E_g(Tl₄SiS₄) = 2.2 eV. For InTl, the band gap is zero. Tl₄PbSe₃ is known to have a band gap of 0.34 eV. For thallium gallium diselenide (TlGaSe₂), E_g = 1.93 eV. The conduction band of thallium lead triiodide (TlPbI₃) lies around 2.3 eV above its valence band. The conduction band of Tl₄Sn₅S₁₂ lies 1.51 eV above its valence band. Tl₃SbS₃'s band gap is approximately 1.8 eV. TlSn₂I₅ and Tl₂Ge₂S₅ have band gaps of 2.14 and 2.6 eV, respectively. TlHgCl₃ (E_g = 2.74 eV) is a semiconductor.